How wide is the band gap in Na3In2P3? It's approximately 1.27 eV. InNi3 has a band gap of 0 eV. It is a metal.